Some typical values of the energy gap are 0.3 eV for CeOs4P12 and 3.0 eV for Cs2In2Cl6.